{"formula": "EuPb3 (Pm-3m)", "source": "lab-measured", "unit cell": "a = 4.918 Å, 29.74 Å³ per atom"}
{"formula": "HoBi2ClO4 (P4/mmm)", "source": "lab-measured", "unit cell": "a = 3.849 Å, c = 8.885 Å, 16.46 Å³ per atom"}